Table 3. Gap of some solids
Material	Eg (eV)
CdCr₂S₄	1.6
Pb0.9Cd0.1I2	2.4